| Material | E_g (eV) |
|---|---|
| EuScCuS3 | 1.63 |
| Eu3In2P4 | 0.5 |
| K2EuGeSe5 | 1.84 |
| Ba0.999Eu0.001ClI | 6.26 |